Bandgap
- ferrous niobate (FeNb2O6): 2.08 eV
- Sr2Co(BO3)2: 3.5 eV
- Pb2TiOF(SeO3)2Cl: 3.34 eV
- Ag2BiO3: 1.25 eV
- C4H4N6O5: 2.45 eV
- dicerium trioxide (Ce2O3): 2.4 eV
- Bi0.5Y0.5VO4: 2.7 eV
- trivanadium pentoxide (V3O5): 0.62 eV
- Bi(BO2)3: 4.55 eV
- titanium(III) oxychloride: 1.8 eV